| Crystal | E_g (eV) |
|---|---|
| LaBr3 | 5.3 |
| LaCo2P2 | 0 |
| LaErS3 | 1.6 |
| LaTe | 0 |